The band gap is 1.4 eV in CuTeCl, against 0.6 eV in SnSe0.8Te0.2. What is the band gap of Zn3Pb3TeV2O14? It is 3.68 eV. BiGaTeO6 is a wide-gap material whose band gap is approximately 3.49 eV. The band gap in potassium hexaiodotellurate(IV) (K2TeI6) amounts to 1.38 eV. MnCd4Te5 has a 1.72 eV band gap.